Pb2V2Se2O11 is known to have a gap of around 2.39 eV. Tl4PbI6 is characterized by a gap of approximately 2.35 eV. Pb7S2Br10 is a semiconductor. Its gap is 2.0 eV. PbSbO2Br has a gap of 2.67 eV. For PbSe0.5Te0.5, Eg = 0.3 eV. For TlPb2Br3I2, Eg = 2.53 eV.